For Pt0.5Ni0.5, the energy gap is zero.

Ni3V2O8's energy gap is 2.29 eV.

The energy gap of Mo2NiB2 is 0 eV, as it is metallic.

What is the energy gap of Mg2NiH4? It is around 1.68 eV.